SnS1.76Se0.24 is characterized by a band gap of approximately 1.95 eV. K4GeSe4's band gap is 2.46 eV. The valence and conduction bands of CaFeSeO (Pnma) are separated by 1.83 eV. MnSe is a semiconductor whose band gap is 2.5 eV. CuGa3Se5 exhibits a band gap of about 1.82 eV. SrSe is a wide-gap material. Its band gap is 3.81 eV. How wide is the band gap in ZnSc2S2.8Se1.2? It's approximately 1.83 eV. The conduction band of Cs2CdSn3Se8 lies around 2.16 eV above its valence band. For Tl2SnSe3, Eg = 1.3 eV. What is the band gap of LaSe? It has none, as it is a metal.